SrIrO₃ is metallic, so its forbidden gap is 0 eV. What is the forbidden gap of Ir₂Y₃? It has none, as it is a metal. The forbidden gap of In₃Ir is 0 eV, as it is metallic. IrSi₃As₃'s forbidden gap is about 1.2 eV. The valence and conduction bands of Y₂Ir₂O₇ are separated by approximately 0.4 eV. Nb0.6Ir0.4 has no forbidden gap: it is a metal. The forbidden gap of Ir₅Th is 0 eV, as it is metallic. Going from Li₂IrO₃ to TaIrSn, the forbidden gap rises from 0.34 eV to 2.4 eV. IrP₂ exhibits a forbidden gap of 1.1 eV.